YNbO4 is known to have a band gap of 4.4 eV.

NaIn0.9Fe0.1O2 (E_g = 2.8 eV) is a semiconductor.